CsBiC4 is metallic, so its band gap is 0 eV. Ca4Bi6O13 possesses a band gap of around 2.82 eV. The band gap of TlBiS2 is about 0.4 eV. Take the band gap of NaBi(WO4)2 to be 3.47 eV. CuBi(PSe3)2 has a 1.2 eV band gap. What is the band gap of YBi? It has none, as it is a metal.